How wide is the energy gap in Na2KSb? It's 1.0 eV. The energy gap of Pb7Sb8S19 is 1.4 eV. Na(FeSb3)4 has no energy gap: it is a metal. What is the energy gap of Ti0.95Sb0.05O2? It is 3.1 eV.